Band gap
- lanthanum titanium trioxide: 0.2 eV
- TiSnO3: 1.82 eV
- SnZr0.58Ti0.42Se3: 0.78 eV
- barium titanium trisulfide (BaTiS3): 0.3 eV
- Fe10Ti10O35: 2.5 eV
- titanium(IV) selenide (TiSe2): 0.08 eV
- bismuth pyrotitanate: 3.0 eV
- Pb2Ti4O9F2: 3.0 eV
- Ti0.995Cu0.005O2: 3.17 eV
- Ti3S: 0 eV